Experimental results

| composition | formation enthalpy [kJ/mol], lab-measured |
|---|---|
| Sc5Sb3 (Pnma, give or take 0.029, at 298 K, by direct synthesis calorimetry) | -763 |
| NiS2 (Pa-3) | -125 |
| MnAs (P63/mmc) | -56.9 |
| PdIn (Pm-3m, powder, 320 K) | -122.8 |
| LiHF2 (R-3m, 298.15 K) | -942.5 |
| MoB (I41/amd, powder, 298 K) | -103.9 |
| CsClO3 (R3m, at 298 K) | -412 |
| RbCl (Fm-3m, 298 K) | -430.5 |